NaB₃P₂S₁₀ is a wide-gap material. Its bandgap is approximately 3.42 eV.

Yttrium diboride is a metallic conductor, and has no bandgap.

The conduction band of SnB₂O₃F₂ lies around 5.1 eV above its valence band.

AlSnBO₄ is a wide-gap material. Its bandgap is approximately 3.73 eV.

Re₃B is a metal (Eg = 0 eV).

Ruthenium diboride is a metal (Eg = 0 eV).

Cr₃B₂ has a bandgap of 0 eV. It is a metal.

Molybdenum diboride (MoB₂) has no bandgap: it is a metal.

What is the bandgap of B₄Rh₄Th? It has none, as it is a metal.

The bandgap of B₂OsSc is 0 eV, as it is metallic.